Reported measurements

compound & method & value [fraction of anion sites] \\
\hline
HfN (Fm-3m, 2273 K): Solubility limit of oxygen on the nitrogen site of rock-salt HfN at 2000 °C, as the largest x in single-phase HfN1-xOx & experiment & 0.25 \\